VTa3S6 is a metal, with no band gap. CeS is a metallic conductor, and has no band gap. The conduction band of Li2CoSn3S8 lies 1.36 eV above its valence band. For In2S3, E_g = 2.0 eV.